For Rb2SnBr3Cl3, the bandgap is 3.14 eV. BiSnSbO6 is known to have a bandgap of around 2.83 eV. It takes around 0.91 eV to lift an electron across the bandgap of SnS0.3Se0.7. BaZr0.5Sn0.5O3 (E_g = 4.2 eV) is a wide-gap material. CsSnBr2Cl and Cs2HgSn3S8 have bandgaps of 2.1 and 2.72 eV, respectively.